For SnSe0.67S0.3I0.03, $E_g$ = 0.97 eV. Co4La3Sn13 has a band gap of 0 eV. It is a metal. SnS0.1Se0.9 is characterized by a band gap of about 0.86 eV. What is the band gap of La3Sn5? It has none, as it is a metal.